Band gap
- MnCr₂O₄: 2.5 eV
- MnFeCoGe: 0 eV